Gap
- LiInS2: 3.57 eV
- CuGa0.25In0.75Se2: 1.13 eV
- LiIn2CuSe4: 1.5 eV
- InCuSnS4: 1.52 eV
- InAs0.66P0.34: 0.7 eV
- Bi2InTaO7: 2.81 eV